LaRh3B has no band gap: it is a metal. The band gap of ThB is 0 eV, as it is metallic. B6P is characterized by a band gap of 3.3 eV. What is the band gap of YOs3B2? It has none, as it is a metal.